The energy gap is 5.15 eV for indium(III) hydroxide (In(OH)₃), 0 eV for AuIn, 1.69 eV for In1.6Ga0.4HgSe4 and 0 eV for TmIn₃.